Experimental results

When TiPt (Pmma, powder) is measured, the unit cell is c = 4.84 Å.
Researchers measured Pt3Si (C2/m) and found that its unit cell is b = 7.765 Å.
When YSn2 (Cmcm) is measured, the unit cell is a = 4.398 Å, b = 16.32 Å, c = 4.304 Å.
Researchers measured Cu6As4S9 (P1) and found that its unit cell is 18.98 Å³ per atom.
When KRb2VF6 (Fm-3m) is measured, the unit cell is a = 8.855 Å, 17.36 Å³ per atom.
Researchers measured MoTe2 (Pmn21, orthorhombic Td) and found that its unit cell is a = 3.477 Å, b = 6.335 Å, c = 13.883 Å.
Researchers measured Li2MoF6 (P42212) and found that its unit cell is a = 4.686 Å, c = 9.191 Å, 11.21 Å³ per atom.
When CsCu2I3 (Cmcm) is measured, the unit cell is a = 10.505 Å, b = 13.147 Å, c = 6.072 Å, 34.94 Å³ per atom.